Ti0.95Zr0.05O2
Band gap: 2.81 eV

zirconium orthosilicate
Band gap: 6.5 eV

zirconium dodecaboride
Band gap: 0 eV

ZrGeTe₄
Band gap: 0.5 eV

Ni₅Zr
Band gap: 0 eV

Ge₂Zr
Band gap: 0 eV

Pd₂ZrAl
Band gap: 0 eV

ZrAl
Band gap: 0 eV

Zr0.8Ti0.2S3
Band gap: 1.65 eV

Ru₂Zr
Band gap: 0 eV